Table 1. Energy gap of some solids
Material	E_g (eV)
RbZn2BBr2O3	5.79
Cs3Bi0.4Sb1.6Br9	2.47
silver bromide (AgBr)	2.6
BiOBr0.375I0.625	1.76
BaBrI	5.58
Rb2CuCl2Br2	1.88
bismuth thiobromide (BiSBr)	1.88
niobium pentabromide	2.0
CsPbBr1.5Cl1.5	2.72
CsSnBr2Cl	2.1